The band gap is 0.6 eV for AgBiSe2, 1.0 eV for Ag2S (monoclinic), 2.5 eV for AgLa3GeS7 and 1.8 eV for Ag2GeO3.